The valence and conduction bands of Ba2InO3F are separated by about 4.28 eV. It takes 1.85 eV to lift an electron across the band gap of Sr2F2Bi0.667S2. The band gap of U3F12(H2O) is 3.8 eV. Consider cesium fluoride, which has a band gap of 9.9 eV. What is the band gap of zinc nitride fluoride (Zn2NF)? It is 2.8 eV. The band gap in silver fluoride amounts to about 2.8 eV.